Band gap
- Ba₂FeSbS₅: 0.95 eV
- CdS (wurtzite): 2.42 eV
- Sn2SbS1.5Se0.5I3: 1.55 eV
- Cs₂Hg₆S₇: 1.63 eV